It takes around 3.1 eV to lift an electron across the band gap of CsMoO3(IO3).

For MoBe12, the band gap is zero.

For Ag2MoO4, the band gap is approximately 3.38 eV.

RbMoO3(IO3) is a wide-gap material. Its band gap is approximately 3.1 eV.

The conduction band of MoO3 lies 3.0 eV above its valence band.

Na2Te3Mo3O16 is a semiconductor with a band gap of about 2.95 eV.

Consider Fe2Mo3O8, which has a band gap of around 1.0 eV.

With a band gap of 0.17 eV, Dy2Mo2O7 is a narrow-gap material.

InMo6Se8 is a metal (Eg = 0 eV).

Tb2Mo3Si4 has a band gap of 0 eV. It is a metal.